It takes 1.92 eV to lift an electron across the gap of Ga0.90In0.10Se. ZnGa₂Se₄ is characterized by a gap of around 2.2 eV. What is the gap of GaAs0.25Sb0.75? It is around 0.68 eV. The gap in Sr₂GaO₃CuS amounts to 2.43 eV. Cu0.675Ga0.62Ge0.365S2 has a 2.24 eV gap. PdGa₅ is a metallic conductor, and has no gap.